Table 7. Forbidden gap of some solids
Material	Eg (eV)
AgBiI₄	1.72
GeI₂	2.59